Values from experiment

BeF2 (P3121, 100 K) | measured | unit cell a = 4.739 Å, c = 5.188 Å
Rb2ZnO2 (P21/c) | measured | unit cell 21.15 Å³ per atom
Pr7O12 (R-3) | measured | unit cell a = 10.278 Å, c = 9.607 Å, 15.42 Å³ per atom
SbAs3Se4F6 (P21/m) | measured | unit cell 22.60 Å³ per atom
PrAlH6 (R-3m, powder) | measured | unit cell a = 6.411 Å, c = 6.212 Å
VO2 (P42/mnm, film, 300 nm) | measured | unit cell c = 2.849 Å
Gd0.3Y0.7PtMg (P-62m) | measured | unit cell a = 7.332 Å, c = 4.083 Å
LaMg3 (Fm-3m) | measured | unit cell a = 7.493 Å, 26.29 Å³ per atom
GeC18ClF15 (R-3, 173 K) | measured | unit cell a = 11.271 Å, c = 25.93 Å, 13.58 Å³ per atom
CeS2 (Pnma) | measured | unit cell a = 8.103 Å, b = 16.221 Å, c = 4.093 Å, 22.42 Å³ per atom
V3H18C4Se6N2O22 (P-1, 100 K) | measured | unit cell 10.71 Å³ per atom
K0.4Sr0.6Fe2As2 (I4/mmm, tetragonal ThCr2Si2 type) | measured | unit cell a = 3.89 Å, c = 12.948 Å
RbVCl3 (P63/mmc) | measured | unit cell a = 7.051 Å, c = 5.985 Å, 25.77 Å³ per atom
BiH14C4I5N2 (Pna21, 200 K) | measured | unit cell a = 18.31 Å, b = 10.914 Å, c = 8.463 Å, 16.26 Å³ per atom
IrPb (P63/mmc) | measured | unit cell a = 3.993 Å, c = 5.566 Å
PdF4 (Fdd2, powder, 296 K) | measured | unit cell a = 9.37 Å
Bi3Se4 (R-3m, powder) | measured | unit cell a = 4.23 Å, c = 40.4 Å
BiSe (P-3m1, powder, trigonal layered, 300 K) | measured | unit cell a = 4.206 Å, c = 22.892 Å
Cs2HgCl4 (P1) | measured | unit cell 34.93 Å³ per atom
C2H10BGa (P212121, 220 K) | measured | unit cell a = 6.405 Å, b = 7.418 Å, c = 11.843 Å
TaRhSi (Pnma) | measured | unit cell a = 6.366 Å, b = 3.747 Å, c = 7.298 Å
K2SiP2 (Ibam) | measured | unit cell b = 12.926 Å
CsCu3O2 (P-3m1) | measured | unit cell a = 5.25 Å, c = 5.442 Å, 21.65 Å³ per atom
V3Si (Pm-3n) | measured | unit cell a = 4.732 Å, 13.24 Å³ per atom